| Compound | Eg (eV) |
|---|---|
| Bi₂InTaO₇ | 2.81 |
| gallium tantalate (GaTaO₄) | 4.61 |
| LiNb0.55Ta0.45O3 | 3.97 |
| (TaSe₄)₂I | 0.26 |